Values from experiment

| compound | ordered moment [μB], experimental |
|---|---|
| Gd2Ir2O7 (Fd-3m, powder, pyrochlore, for Ir) | 0.3 |